LiNb0.55Ta0.45O3
Band gap: 3.97 eV

Li2Cd3(SeO3)4
Band gap: 4.88 eV

Li3CuO3
Band gap: 0.88 eV

lithium gallium nitride
Band gap: 4.15 eV